Bi2Ti4O11
Band gap: 3.24 eV

Na2Ti6O13
Band gap: 3.5 eV

Ti
Band gap: 0 eV

Rb3Ti3P5O20
Band gap: 3.54 eV

Bi12TiO20
Band gap: 3.1 eV

K0.8Ti1.73Li0.27O4
Band gap: 3.79 eV

BaTiSe3
Band gap: 0.2 eV

Sr0.95La0.05TiO3
Band gap: 3.02 eV

TiOCl
Band gap: 1.8 eV

OsTi
Band gap: 0 eV